| Compound | Eg (eV) |
|---|---|
| Ge5Ir3Y2 | 0 |
| YHg3 | 0 |
| YGa2 | 0 |
| CsYSiS4 | 3.8 |